RbC8 is a metal, with no gap.

$E_g$(Na2FeH4C5(N2O)3) = 2.45 eV.

CuNi(CN)4 has a 2.7 eV gap.

The conduction band of C14H10 lies approximately 3.9 eV above its valence band.

Ti2SC is a metallic conductor, and has no gap.

Take the gap of Al4SiC4 to be 2.5 eV.